It takes approximately 1.34 eV to lift an electron across the gap of LiCu3TiTe4.

For lithium indium disulfide, the gap is about 3.57 eV.

Li2In2SiS6's gap is about 3.61 eV.

LiVCuO4 is characterized by a gap of 2.15 eV.

C6Li has no gap: it is a metal.

What is the gap of Li2CdSnS4? It is 3.26 eV.